Experimental results

| formula | electron affinity [eV], experimental |
|---|---|
| InP (F-43m, zincblende) | 4.38 |
| InSe (R3m, few layer, layered) | 4.45 |